| Compound | $E_g$ (eV) |
|---|---|
| Cd2Re2O7 | 0 |
| Bi3Re3O11 | 0 |
| beryllium aluminum oxide (BeAl2O4) | 9.0 |
| PrMnO3 | 1.0 |
| thulium(III) oxide (Tm2O3) | 5.4 |
| Ba2WO5 | 3.9 |
| K0.3MoO3 | 0.15 |
| potassium triniobate (KNb3O8) | 3.7 |
| LBO | 7.78 |
| BaSrTa2(NO2)2 | 1.95 |